{"formula": "Se (P3121, film, trigonal, UV-vis absorption)", "source": "measured", "band gap [eV]": 1.95}
{"formula": "ErCrO3 (Pnma, powder, UV-Vis diffuse reflectance)", "source": "measured", "band gap [eV]": 3.28}
{"formula": "Ga2O3 (C2/m, film, monoclinic beta, UV-vis transmittance, 300 K)", "source": "measured", "band gap [eV]": 5.04}
{"formula": "Tl4PbTe3 (I4/mcm, tetragonal, ellipsometry / UV-vis diffuse reflectance)", "source": "measured", "band gap [eV]": 0.19}
{"formula": "InSe (R3m, film, 30 nm, rhombohedral gamma, photoluminescence)", "source": "measured", "band gap [eV]": 1.27}
{"formula": "Sb2Se3 (Pnma, film, orthorhombic, UV-vis absorbance)", "source": "measured", "band gap [eV]": 1.13}
{"formula": "Cs3Sb1.48Bi0.52Cl9 (P321, diffuse reflectance)", "source": "measured", "band gap [eV]": 2.83}
{"formula": "Mn3As2H26S8N10 (C2/c, optical absorption edge)", "source": "measured", "band gap [eV]": 2.46}